Ba0.4Sr0.6Nb2O6 is known to have a bandgap of around 3.35 eV.

Nb₃Rh is a metal (Eg = 0 eV).

The bandgap of NbRe is 0 eV, as it is metallic.

Nb₃Be₂ is a metallic conductor, and has no bandgap.

Nb₃Ag is a metal (Eg = 0 eV).

Nb₃Ga is a metallic conductor, and has no bandgap.